Some typical values of the band gap are 3.9 eV for cadmium tellurite (CdTeO3), 1.1 eV for lanthanum vanadium trioxide (LaVO3), 3.9 eV for ScCuCa0.03O2, 4.0 eV for terbium orthotantalate (TbTaO4), 4.37 eV for lithium iodate (LiIO3), 1.9 eV for PbO (tetragonal), 4.5 eV for CsIO2F2, 3.49 eV for scandium vanadate (ScVO4), 4.95 eV for C4H8N2O3 and 8.7 eV for lanthanum orthophosphate.